According to lab measurements, YbNiGe2 (Immm, 295 K) has a unit cell of a = 4.093 Å, b = 8.428 Å, c = 15.751 Å. In the laboratory, DyBi2IO4 (P4/mmm) shows a unit cell of a = 3.906 Å, c = 9.562 Å, 18.23 Å³ per atom. According to lab measurements, LaB2Rh3 (P6/mmm) has a unit cell of a = 5.483 Å, c = 3.141 Å, 13.63 Å³ per atom. According to lab measurements, Tl3AsSe3 (R3m) has a unit cell of a = 9.87 Å, c = 7.094 Å, 28.50 Å³ per atom. In the laboratory, C9H7BrO2 (P1, 100 K) shows a unit cell of 10.38 Å³ per atom. According to lab measurements, Cs2PdI6 (Fm-3m) has a unit cell of a = 11.332 Å. In the laboratory, BPH4NO4F (P213, 293 K) shows a unit cell of a = 7.591 Å, 9.11 Å³ per atom. In the laboratory, W0.97Zn0.03O3 (P21/c, nanostructure) shows a unit cell of a = 7.28 Å, b = 7.48 Å.